[experimental] ScBO3 (R-3c, powder, along c): Linear compressibility of the hexagonal c axis under hydrostatic pressure, -(1/c)(dc/dP) at ambient pressure, from a Murnaghan fit over 0-18.1 GPa; positive means the axis shortens as pressure rises: value = 3.6 10^-3 GPa^-1
[experimental] LiLa2RuO6 (P21/c, powder, (P21/n setting): Linear compressibility of the c axis (P21/n setting) of La2LiRuO6 under hydrostatic pressure, not biaxial strain: -(1/c)(dc/dP), positive meaning the axis shortens as pressure rises: value = 3.98 10^-3 GPa^-1